composition	unit cell (measured)
Mn5Si3O12 (Ia-3d)	a = 11.85 Å, 10.40 Å³ per atom
Ti(FeGe)6 (P6/mmm, powder)	a = 5.027 Å, c = 8.026 Å
InPO4 (Cmcm)	a = 5.308 Å, c = 6.767 Å
NiPbF6 (R-3)	a = 5.21 Å, c = 14 Å, 13.71 Å³ per atom
BaBPO5 (P3121)	a = 7.109 Å, c = 6.989 Å, 12.75 Å³ per atom
Cr3Si (Pm-3n)	a = 4.56 Å
LaFe4P12 (Im-3, powder)	a = 7.832 Å
PbHf0.45Ti0.55Fe0.009O3 (P4mm)	a = 4.011 Å, c = 4.096 Å